ZnGa2Te4's band gap is 1.35 eV.

What is the band gap of Cu2ZnSn0.1Ge0.9S4? It is about 2.2 eV.

E_g(ZnGa2Se4) = 2.2 eV.

The accepted value for the band gap of CsZnHoTe3 is approximately 2.12 eV.